In2Mo15Se19
Gap: 0 eV

Ag0.5In0.5ZnS2
Gap: 1.95 eV

Bi2InNbO7
Gap: 2.7 eV

CuInSe2
Gap: 1.02 eV

CuInS2
Gap: 1.53 eV

Ga0.4In1.6Se3
Gap: 2.04 eV